Table 8. Forbidden gap of some solids
Material	Eg (eV)
Sb₄Br₂O₅	3.4
NdZnAsO	1.9
DyCrO₃	3.28
Tl₂Mn₂O₇	1.6
NbO₂	0.88
LiBiO₃	1.63